Nb3Au
Band gap: 0 eV

EuAuSb
Band gap: 0 eV

Ag3AuSe2
Band gap: 0.9 eV

CaAu5
Band gap: 0 eV